Measured properties

- LiNbO3 (R3c, optical absorption): optical gap (experimental) 3.8 eV
- NaNbO3 (Pbcm, at an unstated temperature, by electron energy-loss spectroscopy, on a polycrystal): optical gap (experimental) 3.5 eV
- AgScO2 (R-3m, powder, diffuse reflectance): optical gap (experimental) 3.8 eV
- BiTeI (P3m1, optical absorption edge): optical gap (experimental) 0.4 eV
- Y2Cl3 (C2/m, at room temperature, from optical reflectance, on a pressed powder): optical gap (experimental) 1.1 eV
- ZnTe (P63mc, nanostructure, 1.5 nm, (11-20) face, UV-Vis absorption): optical gap (experimental) 3.1 eV
- RbPb2Br5 (I4/mcm, powder, tetragonal (NH4)Pb2Br5 type, diffuse reflectance UV-Vis, 300 K): optical gap (experimental) 3.4 eV
- NpO2 (Fm-3m, give or take 0.1, at room temperature, by optical absorption, on an epitaxial film): optical gap (experimental) 2.9 eV